Take the gap of Ti0.9532V0.0468O2 to be about 3.12 eV.

CaTa4O11 has a 4.4 eV gap.

Y3Si5N9O has a 4.0 eV gap.

Sb2PbO6 is characterized by a gap of 3.54 eV.

Ni0.5Zn0.5Fe2O4 is known to have a gap of about 2.02 eV.

Ba3Sc1.5In0.5O5Cu2S2 (Eg = 2.8 eV) is a semiconductor.